GaTaO4 is a wide-gap material. Its band gap is about 4.61 eV.

The band gap in Ti0.9375V0.0625O2 amounts to around 2.91 eV.

Zn0.24Ga0.76N0.76O0.24 is characterized by a band gap of around 2.78 eV.

Take the band gap of SrMnGe2O6 to be 3.39 eV.

TbO2 possesses a band gap of 2.0 eV.

It takes around 4.0 eV to lift an electron across the band gap of AgCNO.

For Ba2PbO4, the band gap is 1.7 eV.

How wide is the band gap in Nd4Se3O4? It's around 1.87 eV.

Mn2O3 ($E_g$ = 0.45 eV) is a narrow-gap material.

Zn0.4Mg0.6WO4 is a wide-gap material whose band gap is 4.76 eV.